Table 2. Bandgap of some solids
Material	Eg (eV)
TlDyP2Se6	2.03
Tl2Mn2O7	1.6
Tl2SnS3	1.44
Tl2TeI6	1.47